The accepted value for the bandgap of Tl4Sn5S12 is approximately 1.51 eV.

NpSn3 is a metallic conductor, and has no bandgap.

PtSn4 is a metallic conductor, and has no bandgap.

Gd2SnSe5's bandgap is 1.7 eV.

How wide is the bandgap in hafnium nickel tin? It's around 0.49 eV.

With a bandgap of about 0.26 eV, cadmium tin arsenide is a narrow-gap material.

Take the bandgap of Li2BaSnS4 to be 3.07 eV.

Cu2Tl2SnS4 is characterized by a bandgap of 1.4 eV.

It takes 2.16 eV to lift an electron across the bandgap of Ba4Ga4SnSe12.

Ca3Co4Sn13 has no bandgap: it is a metal.